What is the energy gap of Cs₃Sb₂Br₉? It is 2.36 eV.

What is the energy gap of CsInTe₂? It is approximately 2.16 eV.

Cs2SnCl4.25Br1.75 exhibits an energy gap of 3.77 eV.

The accepted value for the energy gap of CsBi₄Te₆ is around 0.1 eV.

The valence and conduction bands of Cs₂FeP₂Se₆ are separated by 2.02 eV.

Cs₂NaVCl₆ is a semiconductor with an energy gap of 2.64 eV.

The energy gap of CsPb₂Cl₅ is 4.27 eV.

Take the energy gap of Cs₃Bi to be about 0.5 eV.

Cs₂InAgBr₆ is a semiconductor whose energy gap is 2.36 eV.

How wide is the energy gap in CsLi0.2W1.8O6? It's 3.5 eV.